Table 9. Band-gap energy of some solids
Material	Eg (eV)
ZnLu₂S₄	3.7
zinc monosulfide (ZnS)	3.67
TmMo₆S₈	0
Cs₄GeP₄S₁₂	3.1
boron trisulfide (B₂S₃)	3.7
Ba₅In₄Te₄S₇	2.13
Na₂SrSnS₄	3.12
strontium thiogallate (SrGa₂S₄)	4.4
Sr₂InO₃CuS	2.29
Ag₂GeS₃	1.98